The band gap of NdCoAsO is 0 eV, as it is metallic. The valence and conduction bands of YGG (Y3Ga5O12) are separated by 6.6 eV. Sr2CoGe2S6O is a semiconductor with a band gap of about 2.77 eV. CH4N2O is an insulator. Its band gap is 6.18 eV.